Values from experiment

CeSn3 (Pm-3m) was studied experimentally, and its nanoindentation hardness equals 1.03 GPa.
Pb0.986Cd0.014Te (Fm-3m, (001) face, load 0.001 N, 295 K) was studied experimentally, and its nanoindentation hardness equals 0.8 GPa.
C4H9NO3 (P212121, (001) face) was studied experimentally, and its nanoindentation hardness equals 1.98 GPa.
HfTaC2 (Fm-3m, 95.7% dense) was studied experimentally, and its nanoindentation hardness equals 22.1 GPa.